Laboratory data

Task: give the experimental result for HoNiSn (Pnma, powder).
Answer: unit cell a = 7.06 Å, b = 4.44 Å, c = 7.64 Å

Q: What unit cell has been measured for Yb (P63/mmc)?
A: a = 3.88 Å, c = 6.39 Å, 41.6 Å³ per atom.

Q: What unit cell has been measured for Ce6P17Pd6 (I-43m)?
A: a = 10.34 Å, 19.1 Å³ per atom.

Task: give the experimental result for Ho2O3 (Ia-3).
Answer: unit cell a = 10.6 Å, 14.9 Å³ per atom